The bandgap is 0 eV for SnMo6Se8, 3.26 eV for Li2CdSnS4, 2.23 eV for GeSnS3, 1.5 eV for Ti(SnO2)2, 0 eV for HgSn and 0 eV for Nb4Sn.